boron thiophosphate
Gap: 3.3 eV

CeOs4P12
Gap: 0.3 eV

InAs0.76P0.24
Gap: 0.61 eV

trinickel bis(orthophosphate) (Ni3(PO4)2)
Gap: 4.74 eV

In3As2P
Gap: 0.7 eV

BaCd2P2
Gap: 1.46 eV

lithium zinc thiophosphate (LiZnPS4)
Gap: 3.38 eV

iron tetraphosphide
Gap: 0.32 eV

NaB3P2S10
Gap: 3.42 eV

In(PO3)3
Gap: 5.6 eV